Band-gap energy
- Na6CdS4: 2.92 eV
- Ba2Cd(BO2)6: 4.59 eV
- CeScO3: 2.91 eV
- Ce2Te3: 1.2 eV
- Ce3Sn7: 0 eV
- CePt: 0 eV